Bi2Pd(SeO3)4's gap is 2.06 eV.

For Bi2Pb, the gap is zero.

The conduction band of CuBiSeCl2 lies 1.33 eV above its valence band.

How wide is the gap in BaBiTe3? It's 0.26 eV.

La4Bi3 is a metal, with no gap.

The gap in Bi4O7 amounts to about 1.82 eV.